InOOH has a 3.7 eV band gap.

For Ag2MoO4, E_g = 3.38 eV.

For Sr3GeOSe4, E_g = 3.52 eV.

The band gap of HoNbO4 is about 4.93 eV.